Laboratory data

- Te2Pd (P-3m1, powder): Pressure derivative dB/dP of the bulk modulus of PdTe2 at room temperature, from a Birch-Murnaghan fit below 8 GPa in methanol-ethanol (zero-pressure modulus 62.9 GPa); positive means stiffening: value (experimental) 6.7 1
- Si (Fd-3m): Relative volume change dV/V0 per P atom in Si (V0 is the volume of one Si atom; negative means the lattice contracts), from the linear change of lattice parameter with P concentration near 1e19 cm-3 and above: value (experimental) -0.2 1